CuP2 is known to have a bandgap of around 1.55 eV. Going from Cd3P2 to Ag6PS5Cl, the bandgap rises from 0.55 eV to 2.01 eV. For GaP0.5As0.5, E_g = 2.03 eV.